Reported measurements

[measured] RbBr (Fm-3m): Nearest-neighbour Rb-Br distance (half the cubic lattice constant) in rocksalt RbBr compressed to its transition pressure of 4.51 kbar: value = 3.406 A
[measured] LaNiO3 (R-3c, powder, 300 K): Average (Ni,Co)-O bond length at room temperature with 50% of the Ni replaced by Co, up from 1.9319 A in undoped LaNiO3 and the longest in the series: value = 1.9391 A
[measured] NaC (I41/acd, the setting): Lattice constant b of the orthorhombic Immm polymorph of Na2C2 (the alternative to tetragonal I41/acd), in the setting with a < c < b and two Na2C2 per cell; an absolute value, not a change: value = 6.4007 A
[measured] Mg (P63/mmc, powder, 300 K): Lattice constant c of hcp Mg under a pressure of 4.53 GPa at 300 K (about 5.21 A at zero pressure): value = 5.001 A